TaSe₂ is a metal, with no energy gap.

LiNb0.25Ta0.75O3 has an energy gap of 4.18 eV.

The energy gap of CsTaWO₆ is around 3.5 eV.

For SrBi₂Ta₂O₉, the energy gap is around 4.0 eV.